The forbidden gap of CuIn3Se5 is about 1.21 eV.

Consider dilanthanum triselenide (La2Se3), which has a forbidden gap of about 2.3 eV.

SnS1.6Se0.4 is a semiconductor. Its forbidden gap is 1.9 eV.

RhSe3 is a semiconductor with a forbidden gap of about 0.7 eV.